CsTaWO₆ is a wide-gap material. Its band gap is 3.5 eV. GeTa₃ is a metallic conductor, and has no band gap. For Ta₂Se, the band gap is zero. The conduction band of LaTaON₂ lies 2.0 eV above its valence band.